K2Cd2Te3 has a band gap of approximately 1.93 eV. TeI (α) is characterized by a band gap of 1.32 eV. For Rb2TeBr6, Eg = 2.19 eV. The band gap in RbCuTeS3 amounts to about 1.95 eV. How wide is the band gap in In4Te3? It's 0.48 eV. What is the band gap of Cs2Cd3Te4? It is 2.45 eV. BeTe is known to have a band gap of 2.8 eV. With a band gap of 1.35 eV, ZnGa2Te4 is a semiconductor. How wide is the band gap in PbSe0.5Te0.5? It's 0.3 eV. Bi2Te2Se is characterized by a band gap of 0.3 eV.